Bandgap
- La2Ni2In: 0 eV
- KNiF3: 6.2 eV